Values from experiment

When Al2SiO4.58F1.42H0.58 (Pnma) is measured, the unit cell is a = 8.823 Å.
Researchers measured HgAsSO3F7 (P21/c, 200 K) and found that its unit cell is 14.29 Å³ per atom.
Researchers measured RbPO3 (P21/c) and found that its unit cell is b = 4.228 Å.
When Yb2Sn (P63/mmc) is measured, the unit cell is a = 5.371 Å, c = 7.063 Å, 29.41 Å³ per atom.
Researchers measured C10H9NO2 (P-1, 296 K) and found that its unit cell is 9.60 Å³ per atom.
When CuH15C6N2Cl3O (Pnma, 298 K) is measured, the unit cell is a = 15.729 Å, b = 9.041 Å, c = 7.795 Å, 9.90 Å³ per atom.
Researchers measured CsB(CN)4 (I41/a) and found that its unit cell is c = 15.34 Å.
When FeH16C4N2Cl4 (P21/c, 173 K) is measured, the unit cell is 11.92 Å³ per atom.
Researchers measured CuIn0.7Ga0.3SSe (I-42d) and found that its unit cell is a = 5.65 Å, c = 11.15 Å.
Researchers measured Ti4NiBi2 (I4/mcm) and found that its unit cell is a = 10.554 Å.
When MgH2SO5 (C2/c) is measured, the unit cell is 9.88 Å³ per atom.
When PbTiO3 (P4mm, tetragonal perovskite, 300 K) is measured, the unit cell is a = 3.904 Å, c = 4.152 Å.